For Mg2GeSe4, E_g = 2.02 eV. Tantalum digermanide (TaGe2) is metallic, so its forbidden gap is 0 eV. What is the forbidden gap of CePt4Ge12? It has none, as it is a metal. The valence and conduction bands of Ge0.946Sn0.054 are separated by 0.61 eV. Ge13Lu3Ru4 is a metallic conductor, and has no forbidden gap. What is the forbidden gap of Sr2ZnGe2O7? It is 4.31 eV.